Measured properties

Cr3P (I-4, powder) by measurement -> unit cell a = 9.186 Å, c = 4.557 Å